Holmium orthochromite has a 3.29 eV forbidden gap. For silver chromium diselenide (AgCrSe2), the forbidden gap is 0.5 eV. For mercury chromium selenide (HgCr2Se4), the forbidden gap is 0.84 eV. What is the forbidden gap of Cr5Si3? It has none, as it is a metal.